It takes 2.41 eV to lift an electron across the energy gap of Hg3AsS4Cl. In0.82Ga0.18As and La3AsS5Br2 have energy gaps of 0.54 and 2.83 eV, respectively. GaAs0.25Sb0.75 is a semiconductor. Its energy gap is 0.68 eV.